composition & method & value [mol% La2O3] \\
\hline
Gd2O3 (C2/m): Solubility limit of La2O3 in monoclinic B-type Gd2O3 at 1580 °C (La on Gd sites, as mol% of all sesquioxide), from the La2O3-Gd2O3 phase diagram; the limit is lower at higher temperatures, and pure B-Gd2O3 is stable up to 2080 °C & experiment & 50 \\